Gap
- Zn2Mo3O8: 1.9 eV
- BaBi2Nb2O9: 3.3 eV
- NdNiO3: 0.2 eV
- Sr2MoO4: 0 eV
- U3F12(H2O): 3.8 eV
- NiNb2O6: 2.2 eV
- CsSc(SeO3)2: 5.2 eV
- Pb5Ge3O11: 3.2 eV
- KLaTiO4: 4.09 eV
- SnPbO3: 2.8 eV